| Material | Band gap (eV) |
|---|---|
| BaSr2Sc2Cu2S2O5 | 3.21 |
| ScV0.1P0.9O4 | 4.24 |
| CoSc | 0 |
| NaSc(SeO3)2 | 5.5 |
| TlErP2Se6 | 2.13 |
| CuAlGeSe4 | 2.25 |